When CaMoO4 (I41/a) is measured, the highest zone-centre phonon is 879 cm⁻¹. When AlAs (F-43m, film, zinc blende) is measured, the highest zone-centre phonon is 361 cm⁻¹. Researchers measured InN (F-43m, film) and found that its highest zone-centre phonon is 457 cm⁻¹. When In2O3 (Ia-3, film, cubic bixbyite (bcc)) is measured, the highest zone-centre phonon is 627 cm⁻¹. When Cs4Cd(BiCl6)2 (R-3m, powder) is measured, the highest zone-centre phonon is 291 cm⁻¹. When Cs2SiF6 (Fm-3m, powder) is measured, the highest zone-centre phonon is 723 cm⁻¹. Researchers measured CaTi4(CuO4)3 (Im-3, powder) and found that its highest zone-centre phonon is 763.6 cm⁻¹. Researchers measured U (Cmcm) and found that its highest zone-centre phonon is 120 cm⁻¹. When AgI (P63mc, nanostructure) is measured, the highest zone-centre phonon is 112 cm⁻¹. Researchers measured GaTe (P63/mmc, film) and found that its highest zone-centre phonon is 287.1 cm⁻¹. When Bi (R-3m, film, rhombohedral A7 semimetal, 300 K) is measured, the highest zone-centre phonon is 97.73 cm⁻¹. When Ga2O3 (C2/m, at room temperature, by Raman scattering, on a single crystal) is measured, the highest zone-centre phonon is 767 cm⁻¹. Researchers measured Bi2Te2Se (R-3m, at 10 K, by Raman scattering, on a single crystal) and found that its highest zone-centre phonon is 155 cm⁻¹. Researchers measured Ge0.875Sn0.125 (Fd-3m, diamond cubic, biaxially strained, 300 K) and found that its highest zone-centre phonon is 291.1 cm⁻¹. When PbTe (Fm-3m, rocksalt, 296 K) is measured, the highest zone-centre phonon is 31.46 cm⁻¹. When NO2 (Im-3) is measured, the highest zone-centre phonon is 1724 cm⁻¹.